Laboratory data

compound	unit cell (measured)
Re3GeAs6 (Im-3m, powder)	a = 8.732 Å